composition	value (experimental) [× 10⁻⁵]
Al2O3 (R-3c): change of the extraordinary refractive index at 587.6 nm when hydrostatic pressure is raised from 1 bar to 958 bar (negative: the index falls), at 298 K, reproducible to 2e-5	-14